Table 9. Band gap of some solids
Material	Eg (eV)
Li₂HgGeSe₄	2.27
LiTa₃(Bi₂O₇)₂	3.5
lithium iodate (LiIO₃)	4.37
cesium lithium molybdate (CsLiMoO₄)	4.2
Li₆PS₅I	3.91
Hg₃Li	0
lithium metal	0
Li0.9Zn0.1Ge1.9Ga0.1N3	3.72
Li₂BaSnSe₄	2.18
lithium chloride (LiCl)	9.4